| Crystal | Forbidden gap (eV) |
|---|---|
| CaGdAlO4 | 4.5 |
| BaIrO3 | 0.15 |
| TaON (P21/c) | 2.4 |
| Ba2B5O9Cl | 6.56 |
| Ho2O3 | 5.3 |
| Zn0.76Ga0.24N0.24O0.76 | 2.83 |